Consider SrAl2O4, which has a band gap of about 6.5 eV. Sr1.31Pb0.69GeSe4 (E_g = 1.65 eV) is a semiconductor. Sr2GeGa2S6O is known to have a band gap of 3.15 eV. SrSnO3 (E_g = 4.16 eV) is a wide-gap material.